Ce4Se3O4 is a semiconductor whose band gap is about 1.69 eV.

Sr2GeSe4 has a 2.0 eV band gap.

Consider TlErP2Se6, which has a band gap of approximately 2.13 eV.

With a band gap of approximately 1.71 eV, SnS1.2Se0.8 is a semiconductor.